For MnGe, the band gap is zero. Rb2MnP2Se6 is characterized by a band gap of 2.41 eV. LaOMnAs has a band gap of 1.07 eV. The valence and conduction bands of Mn3TeO6 are separated by 2.6 eV. MnSb2S4 is characterized by a band gap of 1.0 eV. What is the band gap of Ba2MnO2Ag1.86Se2? It is 1.18 eV. The conduction band of Yb(MnSb)2 lies around 0.4 eV above its valence band. Going from NaSn0.5Mn0.5S2 to MnAs3H4S6N, the band gap rises from 0.7 eV to 2.08 eV. For Mn(BiTe2)2, the band gap is 0.17 eV.